Bandgap
- Gd₂Cl₃: 0.85 eV
- Cs3Sb0.26Bi1.74Cl9: 2.95 eV